With a band gap of 3.1 eV, zinc metatitanate (ZnTiO3) is a wide-gap material.

It takes 2.12 eV to lift an electron across the band gap of CsZnDyTe3.

The accepted value for the band gap of ZnGaTe2 is 1.2 eV.

Cu1.93Zn0.98Si1.03Se4 (E_g = 2.22 eV) is a semiconductor.

K2Zn3S4's band gap is approximately 3.7 eV.

Consider zinc silicon phosphide, which has a band gap of 2.1 eV.